The band gap of copper cobalt sulfide (CuCo2S4) is 0 eV, as it is metallic.

CoNi2S4 is a metal, with no band gap.

PbTe0.55Se0.35S0.1 is known to have a band gap of approximately 0.32 eV.

HfS0.51Se1.49 ($E_g$ = 1.35 eV) is a semiconductor.

What is the band gap of Mo6S3Br6? It is 1.64 eV.

For Pb4(BO3)2SO4, the band gap is around 3.65 eV.

How wide is the band gap in KEuSiS4? It's approximately 1.72 eV.

CdDy2S4 ($E_g$ = 2.5 eV) is a semiconductor.

Pb2As2S5 and Cd2Hg2Br2S2 have band gaps of 1.64 and 2.41 eV, respectively.